The valence and conduction bands of Cu6GeWSe8 are separated by approximately 1.59 eV. W2C is a metal ($E_g$ = 0 eV). The conduction band of CsLi0.2W1.8O6 lies around 3.5 eV above its valence band. NiWO4 is a semiconductor whose bandgap is 2.97 eV.